Table 2. Bandgap of some solids
Material	$E_g$ (eV)
Bi1.5Sb0.5YO4Cl	2.1
Sr0.95Ti0.995Cu0.005O3	3.3
Hg2Ta2O7	1.8
zirconium dioxide (ZrO2)	5.8